| Material | $E_g$ (eV) |
|---|---|
| TiB2 | 0 |
| Bi2Ti4O11 | 3.24 |
| Gd2Ti2S2O5 | 1.88 |
| Bi0.5Na0.5TiO3 | 3.3 |